Zinc tin arsenide (ZnSnAs2) is characterized by a band gap of approximately 0.7 eV.

What is the band gap of rhodium diarsenide? It is 1.15 eV.

Titanium arsenide (TiAs) is metallic, so its band gap is 0 eV.

As0.19P0.81 exhibits a band gap of approximately 0.2 eV.

Platinum diarsenide (PtAs2) possesses a band gap of 0.5 eV.

The band gap of SrRbFe4As4 is 0 eV, as it is metallic.